compound	unit cell (experimental)
KMnF4 (P21/c, 293 K)	a = 5.769 Å
RbVSO6 (P212121, powder)	a = 5.572 Å, b = 8.904 Å, c = 10.819 Å
Si2H3C2Cl5 (P-1, 293 K)	18.94 Å³ per atom
Ba14In4Cu2N7 (P2/m, 293 K)	29.25 Å³ per atom
CH2N2 (P21/c, 14 K)	8.62 Å³ per atom
CuAuSe4 (P21/m)	21.67 Å³ per atom
CsHgF3 (Pm-3m)	a = 4.57 Å
YTiO3 (Pnma, orthorhombic distorted perovskite, Pnma setting, 298 K)	b = 7.618 Å
NaH8C3S3N3O3 (P21/c, 298 K)	11.74 Å³ per atom
H10C5S2N2O4F6 (P21/c, 133 K)	11.18 Å³ per atom
Mg0.726Fe0.290Al1.984O4 (Fd-3m, 296 K)	a = 8.107 Å
Tb (P63/mmc)	a = 3.601 Å, c = 5.694 Å, 31.97 Å³ per atom
Cu3N (Pm-3m, film, 4.2 K)	a = 3.817 Å
CaCuO2 (P4/mmm, film)	a = 3.85 Å, c = 3.18 Å
CuHClO (P21/c)	b = 6.671 Å
Fe4P3H3O15 (C2/c)	10.53 Å³ per atom
RbMnO4 (Pnma)	a = 9.541 Å, b = 5.739 Å, c = 7.636 Å, 17.42 Å³ per atom
K3P4H5O14 (C2/c)	12.66 Å³ per atom
Zn0.05Cd0.95Te (F-43m)	a = 6.456 Å
In (I4/mmm)	a = 3.251 Å, c = 4.947 Å, 26.14 Å³ per atom
Ho4CdPt (F-43m, powder)	a = 13.552 Å
Mg2BN2Cl (Pbca)	a = 6.614 Å, b = 9.766 Å, c = 10.6 Å, 14.26 Å³ per atom
Eu3F4S2 (I4/mmm)	c = 19.282 Å
HgH10N2Cl4O (Pbam, 299 K)	a = 8.473 Å, b = 11.929 Å, c = 9.197 Å, 12.91 Å³ per atom
PrHSO5 (P21/c, 293 K)	11.59 Å³ per atom
PbS (Fm-3m)	a = 5.931 Å
ScAg (Pm-3m)	a = 3.412 Å, 19.86 Å³ per atom
Rb4Ge3B6O17 (Cc, 293 K)	13.53 Å³ per atom
Ta0.92As (I41md, 295 K)	a = 3.436 Å, c = 11.642 Å
C2H4ON2 (P-1, 100 K)	8.91 Å³ per atom
Cs2LiVS4 (Fddd)	a = 5.832 Å, b = 13.61 Å, c = 24.177 Å
Dy2FeAl4Ge2 (I4/mmm, polycrystal)	c = 19.55 Å